| Compound | Gap (eV) |
|---|---|
| Pb0.975Na0.025Se0.5S0.25Te0.25 | 0.28 |
| Cu₂PbO₂ | 1.7 |
| SrPbO₃ | 1.76 |
| Pb₂V₃Se₅O₁₈ | 3.14 |
| Pb0.88Ge0.12Se | 0.28 |
| Pb₂Pd(SeO₃)₂Cl₂ | 1.96 |
| Na₈Pb₂(Ge₂S₆)₂ | 2.43 |
| Pb₄SeBr₆ | 1.6 |
| PbS | 0.41 |
| Pb0.67La0.22TiO3 | 3.26 |